The valence and conduction bands of BaGeOS₂ are separated by 4.43 eV.

It takes around 3.27 eV to lift an electron across the bandgap of Cs₂HgGe₃S₈.

$E_g$(RuS₂) = 1.3 eV.

The valence and conduction bands of SnBi₂S₄ are separated by around 0.54 eV.